Measured properties

compound & method & unit cell \\
\hline
CoP2O6 (C2/c) & experiment & 11.84 Å³ per atom \\
RbLuS2 (R-3m) & experiment & a = 3.973 Å, c = 22.818 Å \\
NaFeS2 (I222) & experiment & a = 5.4 Å, b = 6.25 Å, c = 10.83 Å, 22.84 Å³ per atom \\
CH6O5N6 (Pc) & experiment & 9.83 Å³ per atom \\